Energy gap
- Cu₆PS₅Cl: 2.22 eV
- rhodium diphosphide (RhP₂): 1.0 eV
- palladium phosphide sulfide: 1.4 eV
- Si₄P₄Ru: 1.9 eV
- RbTiPO₅: 3.35 eV
- As0.41P0.59: 0.19 eV